Band gap
- DyMn₂O₅: 1.78 eV
- MnGa₄: 0 eV